| Material | Eg (eV) |
|---|---|
| NaSnP | 0.95 |
| NaV2O5 | 0.9 |
| Na2ZnSe2 | 2.9 |
| Na2Ga2GeS6 | 3.29 |